Cs2TiI6 is a semiconductor whose forbidden gap is 1.02 eV.

Sm2Ti2O7 possesses a forbidden gap of 3.5 eV.

Ti is a metallic conductor, and has no forbidden gap.

Ti4MnBi2 is a metallic conductor, and has no forbidden gap.